Some typical values of the band gap are 0 eV for Mn3Pt, 1.78 eV for DyMn2O5, 5.18 eV for NaMnPO4, 2.5 eV for MnCr2O4, 0.59 eV for Ba2Mn2Sb2O, 1.31 eV for MnV2O6, 0 eV for AuMn, 9.0 eV for MnF2, 1.2 eV for GdMnO3 and 1.1 eV for LaMnO3.